Some typical values of the band gap are 0 eV for LaMg2 and 4.28 eV for magnesium ditantalate (MgTa2O6).